For Hf0.75Nb0.25, the band gap is zero. HfRh₃ is metallic, so its band gap is 0 eV. The band gap in trihafnium tetranitride amounts to around 1.8 eV. Eg(hafnium(IV) selenide) = 1.13 eV. Ba4Hf1.056Zr2.944S12 (Eg = 1.88 eV) is a semiconductor. What is the band gap of Hf₂Se₃S? It is around 1.35 eV.